Laboratory data

Q: What electron affinity has been measured for CH(NH2)2SnBr3 (Pm-3m, film)?
A: 3.6 eV.

Q: What electron affinity has been measured for Zn0.8Mg0.2O (P63mc, film)?
A: 3.7 eV.

Q: What electron affinity has been measured for Cu2O (Pn-3m, film, cuprite)?
A: 2.9 eV.